Experiments find that Yb(FeGe)6 (P6/mmm, powder) has a unit cell of a = 5.098 Å, c = 8.094 Å.

Experiment gives LaBi2IO4 (P4/mmm) a unit cell of a = 4.001 Å, c = 9.656 Å, 19.32 Å³ per atom.

Experiments find that C18H4F4N4S4 (P-1) has a unit cell of a = 3.855 Å, b = 6.64 Å, c = 16.61 Å.

Experiment gives C4H9O5N9 (P-1, 150 K) a unit cell of 9.14 Å³ per atom.